| Material | E_g (eV) |
|---|---|
| TlSbP₂Se₆ | 1.68 |
| NdSe | 0 |
| IrSe₂ | 1.0 |
| K₂FeGe₃Se₈ | 1.95 |
| Nd₂Se₃ | 1.6 |
| La₂Co₂Se₂O₃ | 1.4 |
| CaSe | 3.85 |
| CuIn₅Se₈ | 1.32 |
| Cu₃YSe₃ | 0.88 |
| Ce₄Se₃O₄ | 1.69 |